Tl2GeSe3 possesses a band gap of 1.7 eV.

Ga2Se0.3Te2.7 possesses a band gap of 1.15 eV.

SnSe2 has a band gap of 1.0 eV.

The conduction band of RbHgSbSe3 lies around 1.75 eV above its valence band.

Tl2SiSe3 is a semiconductor with a band gap of 2.1 eV.

Take the band gap of Cs6Sn2Se4(PSe5)2 to be 2.09 eV.